Band gap
- Sr₂Ta₂O₇: 4.6 eV
- Sr₂CdGe₂OS₆: 3.13 eV
- Sr₂SiS₄: 4.35 eV
- Sr₂Cu(ClO)₂: 2.0 eV